Zn₃P₂ has a 1.5 eV bandgap. HfZn₂ is metallic, so its bandgap is 0 eV. Sr(ZnSb)₂ is characterized by a bandgap of 0.27 eV. ZnGa₂Te₄ is a semiconductor whose bandgap is approximately 1.35 eV. LaZn₁₁ is a metallic conductor, and has no bandgap. The conduction band of BaZnSnSe₄ lies 1.88 eV above its valence band.